TiO2 (I41/amd, film): Hall density of conduction electrons in a polycrystalline anatase film with Sb on 1.1% of cation sites (Sb acts as a donor; the undoped film was too resistive to measure) | measured | value 1.5 1e19 cm-3